Values from experiment

Gd2O3 (Ia-3, 298.15 K) | measured | heat capacity 106.7 J/(mol K)
NbO2 (I41/a, 298.15 K) | measured | heat capacity 57.51 J/(mol K)
FeMoO4 (C2/m, 298.15 K) | measured | heat capacity 118.5 J/(mol K)
BaCO3 (Pnma, 298.15 K) | measured | heat capacity 86 J/(mol K)
U (Cmcm, 298.15 K) | measured | heat capacity 27.7 J/(mol K)
ZrC (Fm-3m, 298 K) | measured | heat capacity 37.9 J/(mol K)
C5H12O4 (I-4, 298.98 K) | measured | heat capacity 188.4 J/(mol K)